TlInS2 is a semiconductor whose forbidden gap is 2.2 eV.

Mn0.5Cd0.5S has a wider forbidden gap (2.24 eV) than Li2MnSn3S8 (1.28 eV).

With a forbidden gap of 3.13 eV, AgAlS2 is a wide-gap material.

CsTaGeS5 is a semiconductor. Its forbidden gap is 1.99 eV.

The forbidden gap of Lu2S3 is 3.18 eV.

With a forbidden gap of approximately 2.29 eV, Cu0.635Ga0.62Ge0.375S2 is a semiconductor.

BS's forbidden gap is about 3.1 eV.

AgBi3S5 has a forbidden gap of 0.6 eV.

Another example is GdSF, with a forbidden gap of 2.53 eV.